Niobium(II) oxide (NbO) has no band gap: it is a metal. Strontium magnesium molybdenum oxide is a semiconductor whose band gap is about 2.7 eV.